CuInS0.4Se1.6 is a semiconductor. Its band gap is 0.99 eV. In₂Se₃ (R3m) possesses a band gap of 1.35 eV. The conduction band of HgIn₂Te₄ lies 0.86 eV above its valence band. The band gap of CdIn₂Se₄ (α) is 1.51 eV. The band gap of InPb is 0 eV, as it is metallic. The valence and conduction bands of InGaZn₉O₁₂ are separated by 3.02 eV. What is the band gap of InOOH? It is 3.7 eV. GaInP₂ is a semiconductor whose band gap is 1.9 eV. Ba₂InO₃F possesses a band gap of approximately 4.28 eV. For Rb₂InP₂S₇, the band gap is 3.23 eV.